Band gap
- LaRuSi3: 0 eV
- LaWN3: 1.2 eV
- La(OH)SO4: 5.18 eV
- LaNiSn: 0 eV
- CuLa3GeSe7: 2.0 eV
- La2PbSe4: 1.26 eV